Ba3In2O6
Bandgap: 2.8 eV

Ba2SnS3F2
Bandgap: 3.21 eV

Ba5In4Te4S7
Bandgap: 2.13 eV

Ba2GdSbO6
Bandgap: 4.46 eV

BaRu2As2
Bandgap: 0 eV

Ba2As1.25Bi0.75Se5
Bandgap: 1.37 eV